CeYbS₃ possesses a band gap of 1.3 eV.

Consider CuIr₂S₄, which has a band gap of 0.15 eV.

How wide is the band gap in BaHgSnS₄? It's around 2.77 eV.

Pb₃Sb₈S₁₅ and Hg₃AsS₄Cl have band gaps of 1.6 and 2.41 eV, respectively.

Take the band gap of Ag₃AsS₃ to be 2.0 eV.

E_g(BaCu₃GaS₄) = 2.2 eV.

Consider K₂TiCu₂S₄, which has a band gap of about 2.04 eV.

Cu₂HgSnS₄ (E_g = 0.9 eV) is a semiconductor.

La₄Ge₃S₆O₆ possesses a band gap of about 3.67 eV.